Band gap
- iron(III) titanate: 2.2 eV
- CeFe2Al10: 0.06 eV
- LuFeO3: 2.06 eV
- TaFe2: 0 eV
- Cs2FeAgCl6: 1.55 eV
- La(FeP)2: 0 eV